BaNi2As2 is a metal (E_g = 0 eV). For BAs, the band gap is about 1.82 eV. It takes around 1.38 eV to lift an electron across the band gap of Pb14As6S23. SmZnAsO is known to have a band gap of 1.9 eV. GaP0.8As0.2 has a wider band gap (2.2 eV) than AlAs (2.16 eV).